Reported measurements

compound & method & unit cell \\
\hline
DyHO (Fm-3m) & experiment & a = 5.312 Å \\
La2NCl3 (Ibam, powder) & experiment & c = 6.185 Å \\